For TiAs, the forbidden gap is zero. E_g(Sm₂Ti₂S₂O₅) = 2.0 eV. Consider BaLa₄Ti₄O₁₅, which has a forbidden gap of 3.85 eV. It takes approximately 2.59 eV to lift an electron across the forbidden gap of Ti0.875V0.125O2.